Band-gap energy
- AsI3: 2.08 eV
- Na2In2SiS6: 3.27 eV
- CePtIn: 0 eV
- YIn3: 0 eV
- URhIn5: 0 eV
- In2S3: 2.0 eV